The band gap is 1.99 eV for Li₃InP₂, 3.07 eV for Li₂BaSnS₄, 2.04 eV for lithium zinc phosphide (LiZnP) and 2.29 eV for Li₂PdO₃.